Si₃(BiO₃)₄ is characterized by a band gap of 4.35 eV.

It takes about 2.4 eV to lift an electron across the band gap of Cu(OH)Cl.

E_g(Y₃Sc₂Al₃O₁₂) = 6.0 eV.

Another example is Cd₂BiVO₆, with a band gap of approximately 2.78 eV.

Bi₇O₅F₁₁ is a wide-gap material with a band gap of 4.05 eV.

PbFe0.5Nb0.5O3 possesses a band gap of approximately 2.67 eV.

BiO₂ is a semiconductor. Its band gap is 2.0 eV.

With a band gap of 2.22 eV, ThSO is a semiconductor.

Take the band gap of PbSeO₃ to be 3.17 eV.

The accepted value for the band gap of Pb₂Ti₄O₉F₂ is 3.0 eV.